Another example is Zn3Ta2O8, with a band gap of 4.5 eV.

The valence and conduction bands of Ag2ZnSiS4 are separated by 3.28 eV.

The accepted value for the band gap of Li2ZnSnSe4 is 2.0 eV.

Another example is ZnCd4Te5, with a band gap of approximately 1.64 eV.

For LaZnPO, the band gap is about 1.5 eV.

For HfZn2, the band gap is zero.

It takes 2.4 eV to lift an electron across the band gap of MgZn3Te4.

How wide is the band gap in zinc diarsenide (ZnAs2)? It's 0.92 eV.

Copper zinc silicon selenide (Cu2ZnSiSe4) is a semiconductor whose band gap is 2.2 eV.

ZnCe6Si2S14 possesses a band gap of 1.8 eV.